LiNb0.11Ta0.89O3 exhibits a band gap of about 4.01 eV.

The band gap in NaIn0.9Fe0.1O2 amounts to around 2.8 eV.

The conduction band of Al0.2Ga1.8O3 lies 4.79 eV above its valence band.

How wide is the band gap in Ca6SiGeO2? It's about 0.84 eV.

The valence and conduction bands of HgSO4 are separated by around 4.13 eV.

The band gap in ZnSb2O6 amounts to approximately 3.38 eV.

The accepted value for the band gap of AgCrO2 is 1.68 eV.

Another example is Ca3Mn2O7, with a band gap of around 1.29 eV.

SrTa2O6 (orthorhombic) is a wide-gap material with a band gap of 4.4 eV.

The band gap in Sr2Sb2Se3O2 amounts to about 1.72 eV.